Energy gap
- Zn₂BHO₄: 5.33 eV
- MgZn: 0 eV
- Ba0.75Sr1.25ZnWO6: 3.58 eV
- ZnLu₂S₄: 3.7 eV
- ZnFe₄CoO₈: 1.31 eV
- Cs₂ZnSn₃Se₈: 2.12 eV
- Cd0.9Zn0.1Te: 1.57 eV
- ZnYb₂S₄: 2.5 eV
- CsZnErTe₃: 2.12 eV
- Zn0.4Mg0.6WO4: 4.76 eV